Measured properties

| compound | thermal conductivity [W/(m K)], lab-measured |
|---|---|
| BAs (F-43m, 295 K) | 1500 |
| NaLaTi2O6 (R-3c, 295 K) | 2.28 |
| Tl9BiTe6 (I4/mcm, 300 K) | 0.47 |
| PbS0.6Se0.4 (Fm-3m, subtracted, 300 K) | 1.12 |